Values from experiment

SiO2 (P41212, for ¹⁷O, for O) was studied experimentally, and its quadrupole coupling equals 5.3 MHz.
As measured, Cs2CrO4 (Pnma, for ⁵³Cr, at 295 K, by nuclear magnetic resonance, for Cr) is found to have a quadrupole coupling of 1.23 MHz.
LiC6 (P6/mmm, for ⁷Li, by nuclear magnetic resonance, on lithium-intercalated highly oriented pyrolytic graphite, for Li) was studied experimentally, and its quadrupole coupling equals 0.046 MHz.
As measured, CuAlO2 (R-3m, for ⁶³Cu, at 298 K, by nuclear quadrupole resonance, for Cu) is found to have a quadrupole coupling of 56.24 MHz.
CaMoO4 (I41/a, for ⁹⁵Mo, for Mo) was studied experimentally, and its quadrupole coupling equals 2.94 MHz.
In (I4/mmm, for ¹¹⁵In, at 4.2 K, by nuclear quadrupole resonance, on a polycrystal, for In) was studied experimentally, and its quadrupole coupling equals 45.24 MHz.
Be (P63/mmc, for ⁹Be, at 295 K, by nuclear magnetic resonance, on a polycrystal, for Be) was studied experimentally, and its quadrupole coupling equals 0.0564 MHz.
As measured, LaGaO3 (Pnma, for ⁶⁹Ga, by solid-state NMR, on a powder, for Ga) is found to have a quadrupole coupling of 2 MHz.
LiCoO2 (R-3m, for ¹⁷O, at room temperature, by magic-angle-spinning NMR, on a powder, for O) was studied experimentally, and its quadrupole coupling equals 1.47 MHz.
As measured, Bi (R-3m, for ²⁰⁹Bi, at 300 K, by nuclear quadrupole resonance, on a polycrystal, for Bi) is found to have a quadrupole coupling of 48.8 MHz.
LiH2PO4 (Pna21, for ⁷Li, by nuclear magnetic resonance, on a single crystal, for Li) was studied experimentally, and its quadrupole coupling equals 0.071 MHz.
SrSO4 (Pnma, for ³³S, by solid-state NMR, for S) was studied experimentally, and its quadrupole coupling equals 1.31 MHz.
As measured, SrMoO4 (I41/a, for ⁸⁷Sr, by nuclear magnetic resonance, on a powder, for Sr) is found to have a quadrupole coupling of 22.8 MHz.
AlN (P63mc, for ²⁷Al, by nuclear magnetic resonance, on a single crystal, for Al) was studied experimentally, and its quadrupole coupling equals 1.914 MHz.